| Crystal | Band gap (eV) |
|---|---|
| Al8Fe4Np | 0 |
| FeSi | 0.06 |